For CePt₄Ge₁₂, the energy gap is zero.

CeRhAl₄Si₂ is a metallic conductor, and has no energy gap.